For TaSi2, the band gap is zero.

Take the band gap of Mn15Si26 to be 0.7 eV.

LuSi is metallic, so its band gap is 0 eV.

LaPt3Si has no band gap: it is a metal.

The band gap of PtSi is 0 eV, as it is metallic.

For Nb3Si, the band gap is zero.

Consider MgSiAs2, which has a band gap of around 1.83 eV.

Ba2In2Si3O10S has a band gap of approximately 4.64 eV.

The accepted value for the band gap of LiGaSiS4 is approximately 4.11 eV.

The accepted value for the band gap of Os2Si3 is about 2.3 eV.